The forbidden gap in Na₃InP₂ amounts to 1.37 eV.

TmIn₃ has no forbidden gap: it is a metal.

With a forbidden gap of 4.27 eV, LiIn(IO₃)₄ is a wide-gap material.

BaCu₃InS₄ (E_g = 2.02 eV) is a semiconductor.

CeIn₂Ni₉ has no forbidden gap: it is a metal.

For AuIn, the forbidden gap is zero.